Ag2SrGeS4
Energy gap: 1.73 eV

Ba3Sc0.5In1.5O5Cu2S2
Energy gap: 2.09 eV

Bi0.6Sb1.4Te3
Energy gap: 0.18 eV

PbBi0.4Sb1.6Te4
Energy gap: 0.16 eV

Mg3Sb1.4Bi0.6
Energy gap: 0.27 eV

ScNiSb
Energy gap: 0.38 eV

PtSb
Energy gap: 0 eV

PdSbSe
Energy gap: 0 eV

KHgSb
Energy gap: 0.2 eV

K2CsSb
Energy gap: 1.0 eV